Q: What magnetic order has been measured for Ce6Ni6P17 (I-43m, of the Ce moments, from magnetisation, heat capacity and resistivity, on powders and single crystals, at low temperature, for Ce)?
A: antiferromagnetic.

Q: What magnetic order has been measured for Na2RuO3 (C2/c, down to 1.5 K, by neutron diffraction, on a powder)?
A: none.